Reported measurements

According to lab measurements, SiO2 (P42/mnm) has an elastic constant C13 of 192 GPa. According to lab measurements, Ca5P3O12F (P63/m) has an elastic constant C13 of 63.11 GPa.